With a gap of 1.28 eV, Ge2SeS is a semiconductor. Take the gap of KZrCuS3 to be 1.4 eV. CuIr2S4 and HfS1.6Se0.4 have gaps of 0.15 and 1.73 eV, respectively. Yttrium titanium oxysulfide (Y2Ti2O5S2)'s gap is 1.9 eV. The conduction band of beryllium sulphide (BeS) lies about 5.5 eV above its valence band.